Reported measurements

compound & method & unit cell \\
\hline
Ge0.2Sn0.8Sb4Te7 (P-3m1) & experiment & a = 4.291 Å, c = 23.93 Å \\
Ca5Ge3 (I4/mcm) & experiment & a = 7.716 Å, c = 14.885 Å \\
TlH7C5O2 (Iba2, 223 K) & experiment & a = 11.326 Å, b = 20.62 Å, c = 5.384 Å, 10.48 Å³ per atom \\
Y2Si2O7 (P-1, powder) & experiment & a = 6.587 Å, b = 6.639 Å, c = 12.032 Å \\
Li6CoCl8 (Fm-3m, powder) & experiment & a = 10.275 Å \\
C11H9O (P-1, 100 K) & experiment & 9.35 Å³ per atom \\
BaIn2Ir (Cmcm) & experiment & a = 4.433 Å, b = 11.513 Å, c = 8.06 Å, 25.71 Å³ per atom \\
PrCd2 (P6/mmm) & experiment & a = 5.043 Å, c = 3.455 Å \\
NaMnH2CSO6 (C2/c, 296 K) & experiment & 11.71 Å³ per atom \\
TbCuAs2 (P4/nmm, powder) & experiment & a = 3.901 Å \\
Ag3F4 (P21/c, powder, monoclinic Na2AgF4-type, P21/c setting) & experiment & a = 3.56 Å, b = 9.879 Å, c = 6.806 Å \\
TbNi4Fe (P6/mmm, hexagonal CaCu5-type (paper writes MgCu5 type), 300 K) & experiment & a = 4.922 Å, c = 4.001 Å \\
Rb12Sn8GeO4 (P21/c) & experiment & 34.19 Å³ per atom \\
ZrSnTe (P4/nmm) & experiment & c = 8.721 Å \\
Ta2Tl4S11 (P-1) & experiment & 25.74 Å³ per atom \\
NbCl4 (C2/m) & experiment & b = 6.823 Å \\